K2CdSnS4 possesses a band gap of 2.2 eV.

Take the band gap of KSnAs to be 0.65 eV.

Na0.3K0.7Ag2PS4 has a band gap of 2.89 eV.

Consider K2SbF2Cl3, which has a band gap of 4.01 eV.

Another example is K2Hg3Ge2S8, with a band gap of 2.7 eV.

The valence and conduction bands of KAg3Se2 are separated by 1.0 eV.